Table 4. Band-gap energy of some solids
Material	Eg (eV)
Pd3Te	0
AuTh2	0
RhSi3Th	0
C2CoTh	0
ThNi5	0
thorium (Th)	0